ZnCdSe2 is known to have a band gap of about 2.1 eV.

Eg(SrCdSnSe4) = 1.54 eV.

The band gap of LiAsSe2 is approximately 1.06 eV.

Eg(Na0.35K0.65AsSe2) = 2.01 eV.